Values from experiment

Rb2ThP3Se9 (P1, 223 K) | experimental | unit cell 28.71 Å³ per atom